Measured properties

Na2CO3 (C2/m, 298.15 K) was studied experimentally, and its standard entropy equals 135 J/(mol K). As measured, Mg3Al2Si3O12 (Ia-3d, 298.15 K) is found to have a standard entropy of 266.2 J/(mol K). As measured, NiO (R-3m, 298.15 K) is found to have a standard entropy of 38.4 J/(mol K). As measured, Cd0.5Te0.5 (F-43m, 298 K) is found to have a standard entropy of 47.49 J/(mol K).